BaFMgBi's band gap is 0.9 eV. The band gap of gallium(III) fluoride (GaF3) is about 9.8 eV. Barium fluoride (BaF2) is known to have a band gap of around 10.59 eV. Take the band gap of zinc nitride fluoride to be about 2.8 eV. Pb2Ti4O9F2's band gap is around 3.0 eV. LaSeF (P4/nmm) is a semiconductor whose band gap is 2.2 eV. For NH4Be2BO3F2, E_g = 8.12 eV. Going from EuAgSeF to Ba2SnSe3F2, the band gap rises from 2.11 eV to 2.49 eV. NaSb3F10 exhibits a band gap of 5.0 eV.